How wide is the bandgap in InS? It's around 1.9 eV.

InSb is a narrow-gap material with a bandgap of approximately 0.17 eV.

Ce2PdIn8 is a metal, with no bandgap.

The bandgap of Ga0.6In0.4As (0.9 eV) is narrower than that of La4InSbS9 (2.07 eV).

The bandgap of HgIn2Se4 is about 1.45 eV.

The valence and conduction bands of NaInS1.5Se0.5 are separated by 2.89 eV.

In0.821Ga0.179As has a 0.54 eV bandgap.

InSn is a metal, with no bandgap.

CeIrIn5 has a bandgap of 0 eV. It is a metal.